Table 4. Bandgap of some solids
Material	Eg (eV)
potassium hexaiodotellurate(IV) (K2TeI6)	1.38
K2HC3N3O3	4.94
krypton	11.61
LaIn3	0
lanthanum iodide (LaI3)	3.3
Rh3La7	0